Mg3Al2Si3O12 is an insulator whose band gap is about 8.7 eV. Tb4Ti(SeO)4 is characterized by a band gap of 0.33 eV. $E_g$(Rb1.56Ni0.78Ti7.22O16) = 2.45 eV. Na2MoO4 is known to have a band gap of about 4.57 eV. Consider BaAl2B2O7, which has a band gap of 6.19 eV. Take the band gap of KTiNbO5 to be 3.6 eV. The band gap of Zn2TiO4 (3.44 eV) is narrower than that of ScCuCa0.05O2 (3.93 eV). YOF ($E_g$ = 7.2 eV) is an insulator. Sr2ZnGe2O7 has a band gap of 4.31 eV.